LaH2 (Fm-3m) by measurement -> formation enthalpy -207.5 kJ/mol
YH2 (Fm-3m) by measurement -> formation enthalpy -219.6 kJ/mol
NdFeO3 (Pnma, 298.15 K) by measurement -> formation enthalpy -1358 kJ/mol
PuO2 (Fm-3m, at 298 K, by calorimetry) by measurement -> formation enthalpy -1056 kJ/mol
NaNH2 (Fddd, powder, 298.15 K) by measurement -> formation enthalpy -123.8 kJ/mol
Gd2O3 (C2/m, powder, 298 K) by measurement -> formation enthalpy -1824 kJ/mol
FeCl2 (R-3m, 298 K) by measurement -> formation enthalpy -341.8 kJ/mol
YAl3 (P63/mmc) by measurement -> formation enthalpy -185.6 kJ/mol
CuN3 (I41/amd) by measurement -> formation enthalpy 281 kJ/mol
FeAg2SnS4 (I-42m, 298 K) by measurement -> formation enthalpy -330.2 kJ/mol
SrHfO3 (Pnma, 298 K) by measurement -> formation enthalpy -1784 kJ/mol
Na2S5 (Pnma, powder, 298.15 K) by measurement -> formation enthalpy -410 kJ/mol